Experimental results

BaTiO3 (P63/mmc, 6-layer polytype, powder): Fraction of the face-sharing octahedral Ti sites (4f) occupied by Sc in 6H BaTi0.8Sc0.2O2.9 (random substitution would give 0.2) | measured | value 0.037 Sc atoms per site